ScV0.3P0.7O4
Band-gap energy: 3.94 eV

CoP3
Band-gap energy: 0.43 eV